CeNi₂Sn₂ is a metallic conductor, and has no band gap.

$E_g$(Ge0.914Sn0.086) = 0.59 eV.

ScPd₂Sn has a band gap of 0 eV. It is a metal.

Ga₂SnTa₅ is metallic, so its band gap is 0 eV.